KEuPSe₄ and K₂Au₂SnS₄ have bandgaps of 1.88 and 2.78 eV, respectively.

What is the bandgap of K₄GeSe₄? It is 2.46 eV.

With a bandgap of approximately 3.7 eV, K₂Zn₃S₄ is a wide-gap material.